| Material | Band gap (eV) |
|---|---|
| TaAgSe2O7 | 3.55 |
| KBe2BO3F2 | 8.43 |